How wide is the band gap in MnS₂? It's 2.0 eV. Ni₃Mn is a metal, with no band gap. How wide is the band gap in YbMnO₃? It's around 1.35 eV. Mn₂Au is a metal, with no band gap. MnSb₂S₄ is a semiconductor with a band gap of 1.0 eV. Take the band gap of Cd0.89Mn0.11Te to be around 1.75 eV.